Values from experiment

## Rb2KDy(VO4)2 (P-3m1)
Experimental results
highest zone-centre phonon: 935 cm⁻¹

## CuGaS2 (I-42d, chalcopyrite)
Experimental results
highest zone-centre phonon: 372 cm⁻¹

## CdO (Fm-3m, rocksalt)
Experimental results
highest zone-centre phonon: 262 cm⁻¹

## Sr2Fe0.75Ni0.25TeO6 (C2/m)
Experimental results
highest zone-centre phonon: 752 cm⁻¹

## NdGa3(BO3)4 (R32, powder)
Experimental results
highest zone-centre phonon: 1333 cm⁻¹

## MnO (Fm-3m, rock salt, paramagnetic, 300 K)
Experimental results
highest zone-centre phonon: 267.8 cm⁻¹

## GeTe (R3m, film, 2.1 nm)
Experimental results
highest zone-centre phonon: 144.6 cm⁻¹

## Bi2Se1.5Te1.5 (R-3m)
Experimental results
highest zone-centre phonon: 161 cm⁻¹

## Al4C3 (R-3m, powder)
Experimental results
highest zone-centre phonon: 864.4 cm⁻¹

## C (P63/mmc, polycrystal)
Experimental results
highest zone-centre phonon: 1338 cm⁻¹

## BaO (Fm-3m)
Experimental results
highest zone-centre phonon: 146 cm⁻¹

## Cs2AgBiCl6 (Fm-3m)
Experimental results
highest zone-centre phonon: 280 cm⁻¹

## B4C (R-3m)
Experimental results
highest zone-centre phonon: 1590 cm⁻¹

## In2O3 (Ia-3, cubic bixbyite, 10 K)
Experimental results
highest zone-centre phonon: 636.2 cm⁻¹

## KAuC2 (P4/mmm, powder)
Experimental results
highest zone-centre phonon: 1997 cm⁻¹

## GeTe (R3m, film, rhombohedral alpha-GeTe)
Experimental results
highest zone-centre phonon: 120 cm⁻¹